TaGe0.5Si1.5 has no band gap: it is a metal. What is the band gap of KBa₂Ta₃O₁₀? It is 3.5 eV. With a band gap of 1.24 eV, TaCuS₃ is a semiconductor. KTa0.5Nb0.5O3 (Eg = 3.6 eV) is a wide-gap material. BaSrTa₂(NO₂)₂ has a 1.95 eV band gap. Take the band gap of CsTaGeS₅ to be 1.99 eV. Hg₂Ta₂O₇ has a band gap of about 1.8 eV. For tantalum trisulfide (TaS₃), Eg = 0.14 eV. Ta₃Ir is a metal (Eg = 0 eV). Lanthanum tantalum oxynitride is characterized by a band gap of 2.0 eV.